Measured properties

In the laboratory, Bi2Se3 (R-3m, rhombohedral) shows a highest zone-centre phonon of 174 cm⁻¹. In the laboratory, NaIO4 (I41/a, powder, 293 K) shows a highest zone-centre phonon of 847.3 cm⁻¹. In the laboratory, Ho2O3 (Ia-3, powder) shows a highest zone-centre phonon of 590 cm⁻¹. According to lab measurements, Sr2NiWO6 (I4/m, powder) has a highest zone-centre phonon of 850 cm⁻¹. According to lab measurements, LiCoO2 (R-3m, film, layered alpha-NaFeO2 type (hex-I)) has a highest zone-centre phonon of 593 cm⁻¹. In the laboratory, HfS3 (P21/m, monoclinic P2_1/m, 300 K) shows a highest zone-centre phonon of 524 cm⁻¹. In the laboratory, KAu(CN)2 (R-3, 295 K) shows a highest zone-centre phonon of 2176 cm⁻¹. In the laboratory, LiYF4 (I41/a) shows a highest zone-centre phonon of 447 cm⁻¹. In the laboratory, ZrSiS (P4/nmm, tetragonal PbFCl-type, 300 K) shows a highest zone-centre phonon of 347 cm⁻¹. According to lab measurements, ZnMoO4 (P2/c, powder) has a highest zone-centre phonon of 878 cm⁻¹. According to lab measurements, LiNi0.5Mn1.5O4 (Fd-3m, 5 K) has a highest zone-centre phonon of 644.2 cm⁻¹. In the laboratory, TiFeBi0.8Nd0.2PbO6 (P4mm) shows a highest zone-centre phonon of 678.9 cm⁻¹. According to lab measurements, Cs3Bi2Br9 (P-3m1, powder, 295 K) has a highest zone-centre phonon of 191.1 cm⁻¹. According to lab measurements, TlTa(GeO3)3 (P-6c2, powder) has a highest zone-centre phonon of 985 cm⁻¹. According to lab measurements, NaYbSe2 (R-3m, 3.3 K) has a highest zone-centre phonon of 172.8 cm⁻¹. In the laboratory, GaAs (F-43m) shows a highest zone-centre phonon of 268.2 cm⁻¹. In the laboratory, Na5Tb(WO4)4 (I41/a, powder) shows a highest zone-centre phonon of 935 cm⁻¹. In the laboratory, ZnPS3 (C2/m, 295 K) shows a highest zone-centre phonon of 577.8 cm⁻¹. According to lab measurements, ZrNCl (R-3m) has a highest zone-centre phonon of 605 cm⁻¹. In the laboratory, KVOF4 (P21/c) shows a highest zone-centre phonon of 1019 cm⁻¹. According to lab measurements, Cs2PdC2 (P-3m1, powder) has a highest zone-centre phonon of 1841 cm⁻¹. According to lab measurements, GaS (P63/mmc, layered hexagonal) has a highest zone-centre phonon of 359 cm⁻¹. According to lab measurements, Sn0.53Pb0.47Te (Fm-3m, film, 300 K) has a highest zone-centre phonon of 41 cm⁻¹. According to lab measurements, Pb0.66Sn0.34Se (Fm-3m, 300 K) has a highest zone-centre phonon of 37 cm⁻¹. According to lab measurements, MnOOH (P21/c, powder, gamma-MnOOH) has a highest zone-centre phonon of 2650 cm⁻¹. In the laboratory, InAs (F-43m, zinc blende, 300 K) shows a highest zone-centre phonon of 218.7 cm⁻¹. In the laboratory, ZnS (F-43m) shows a highest zone-centre phonon of 277 cm⁻¹. In the laboratory, NaTi(SiO3)2 (C2/c, polycrystal, 300 K) shows a highest zone-centre phonon of 1040 cm⁻¹. In the laboratory, NaCoO2 (R-3m, powder) shows a highest zone-centre phonon of 586 cm⁻¹. In the laboratory, SrCuO2 (Cmcm) shows a highest zone-centre phonon of 580 cm⁻¹. In the laboratory, CsPbCO3F (P-6m2) shows a highest zone-centre phonon of 1407 cm⁻¹. According to lab measurements, AgCl (Fm-3m, 25 K) has a highest zone-centre phonon of 119 cm⁻¹.